{"formula": "Na3Sb (P63/mmc, 298 K)", "source": "experimental", "formation enthalpy [kJ/mol]": -200}
{"formula": "Sr5Si3 (I4/mcm, powder, 298 K)", "source": "experimental", "formation enthalpy [kJ/mol]": -350}
{"formula": "Cu2AsHO5 (P21/c, powder, 298.15 K)", "source": "experimental", "formation enthalpy [kJ/mol]": -997}
{"formula": "Cu2SO5 (C2/m, powder, 298.15 K)", "source": "experimental", "formation enthalpy [kJ/mol]": -917}
{"formula": "NaOH (Cmcm, powder, 298.15 K)", "source": "experimental", "formation enthalpy [kJ/mol]": -426}
{"formula": "LiBF4 (P3121, 298.15 K)", "source": "experimental", "formation enthalpy [kJ/mol]": -1840}
{"formula": "Al2SiO5 (P-1, 298.15 K)", "source": "experimental", "formation enthalpy [kJ/mol]": -2590}
{"formula": "In3Pd2 (P-3m1, at 300 K, by direct drop calorimetry)", "source": "experimental", "formation enthalpy [kJ/mol]": -285}
{"formula": "Ni3Sn4 (C2/m)", "source": "experimental", "formation enthalpy [kJ/mol]": -168}
{"formula": "OsGa3 (P42/mnm, 298 K)", "source": "experimental", "formation enthalpy [kJ/mol]": -110}
{"formula": "NaSn (I41/acd, 298 K)", "source": "experimental", "formation enthalpy [kJ/mol]": -46}
{"formula": "HfAl1.24Zn1.76 (Pm-3m, 300 K)", "source": "experimental", "formation enthalpy [kJ/mol]": -164}
{"formula": "Sr(NO3)2 (Pa-3, 298.15 K)", "source": "experimental", "formation enthalpy [kJ/mol]": -979}
{"formula": "RuSe2 (Pa-3, 298.15 K)", "source": "experimental", "formation enthalpy [kJ/mol]": -162}
{"formula": "MgF2 (P42/mnm, 298 K)", "source": "experimental", "formation enthalpy [kJ/mol]": -1120}
{"formula": "In3Ni2 (P-3m1, 298.15 K)", "source": "experimental", "formation enthalpy [kJ/mol]": -104}
{"formula": "MgTe (P63mc, powder)", "source": "experimental", "formation enthalpy [kJ/mol]": -208}
{"formula": "Fe2N (Pbcn, powder, 298 K)", "source": "experimental", "formation enthalpy [kJ/mol]": -34}
{"formula": "TiS (P63/mmc)", "source": "experimental", "formation enthalpy [kJ/mol]": -270}
{"formula": "Sn2S3 (Pnma, powder, 298 K)", "source": "experimental", "formation enthalpy [kJ/mol]": -254}
{"formula": "Zn4Si2H4O10 (Imm2, 298.15 K)", "source": "experimental", "formation enthalpy [kJ/mol]": -3860}
{"formula": "KFe(SO4)2 (C2/m, powder, 298 K)", "source": "experimental", "formation enthalpy [kJ/mol]": -2040}
{"formula": "Li3BN2 (P42/mnm, give or take 0.029)", "source": "experimental", "formation enthalpy [kJ/mol]": -534}
{"formula": "Li16.42Si4 (Cmcm, 298 K)", "source": "experimental", "formation enthalpy [kJ/mol]": -453}